Pu is a metallic conductor, and has no forbidden gap. What is the forbidden gap of PuAl₂? It has none, as it is a metal. PuPd₃ is a metal ($E_g$ = 0 eV). PuP has no forbidden gap: it is a metal.